Bandgap
- Te₂I: 0.69 eV
- HgIBr: 2.7 eV
- I: 1.3 eV
- Cs₂TeI₆: 1.5 eV